Hg2GeTe4 is a narrow-gap material with a forbidden gap of around 0.4 eV. RbHg is a metal (E_g = 0 eV).